Values from experiment

Na2Fe2Se2O (I4/mmm, powder, 300 K) | measured | unit cell a = 4.107 Å, c = 14.641 Å